Ge3Pb5O11 (P3, 298 K) by measurement -> elastic constant C13 17.9 GPa
C (P63/mmc) by measurement -> elastic constant C13 0 GPa
CaFe(SiO3)2 (C2/c, 293 K) by measurement -> elastic constant C13 79 GPa
Fe2SiO4 (Pnma) by measurement -> elastic constant C13 95.2 GPa
Bi2Fe4O9 (Pbam, 295 K) by measurement -> elastic constant C13 59.8 GPa
Ti0.88Al1.12 (P4/mmm) by measurement -> elastic constant C13 74 GPa
AlHO2 (Pmn21) by measurement -> elastic constant C13 91.9 GPa
Mn3Sn (P63/mmc, hexagonal kagome, antiferromagnetic, 300 K) by measurement -> elastic constant C13 18.1 GPa
SrCO3 (Pnma) by measurement -> elastic constant C13 43 GPa
VSi2 (P6422) by measurement -> elastic constant C13 68.1 GPa
NbSi2 (P6422) by measurement -> elastic constant C13 88.3 GPa
TiB2 (P6/mmm, 300 K) by measurement -> elastic constant C13 95.25 GPa
Nd (P63/mmc, 295 K) by measurement -> elastic constant C13 16.6 GPa
Ca5P3O12F (P63/m) by measurement -> elastic constant C13 63.11 GPa
Si3N4 (P63) by measurement -> elastic constant C13 127 GPa
TiB2 (P6/mmm, 300 K) by measurement -> elastic constant C13 98.4 GPa